RbPbCO3F's gap is approximately 4.1 eV.

Nb3O7F is characterized by a gap of 3.39 eV.

LaSbSe2O is a semiconductor with a gap of 1.0 eV.

NdZnAsO is a semiconductor. Its gap is 1.9 eV.